BiOBr0.375I0.625 is a semiconductor with a band gap of 1.76 eV.

What is the band gap of Bi4O5I2? It is about 2.18 eV.

The conduction band of Bi4ClI3O4 lies around 1.81 eV above its valence band.

Ba2FeBiS5 has a band gap of 1.28 eV.

It takes about 3.03 eV to lift an electron across the band gap of Bi2ZnOB2O6.

Another example is RbBiS2, with a band gap of around 1.36 eV.